GeS0.46Se0.54 is a semiconductor with a band gap of about 1.36 eV. Ti5Ge3 is a metallic conductor, and has no band gap. For Ge3Rh5, the band gap is zero. The band gap in Li2BaGeS4 amounts to around 3.66 eV. Si0.068Ge0.916Sn0.016's band gap is 0.71 eV. Another example is TlInGe2Se6, with a band gap of around 2.38 eV. For HfGe2, the band gap is zero. With a band gap of about 4.16 eV, LiGe2N3 is a wide-gap material. Gd2Sn2O7 is a wide-gap material with a band gap of 4.9 eV. GdV2BiO8 is known to have a band gap of 2.6 eV.